What is the band gap of Zr5Re24? It has none, as it is a metal. BaHf0.54Zr0.46S3 is characterized by a band gap of around 1.94 eV. Zr2Ru3Si4 has a band gap of 0 eV. It is a metal. The accepted value for the band gap of zirconium diiodide is about 0.1 eV. NaZrCuSe3 exhibits a band gap of 1.0 eV. ZrNb6 is metallic, so its band gap is 0 eV.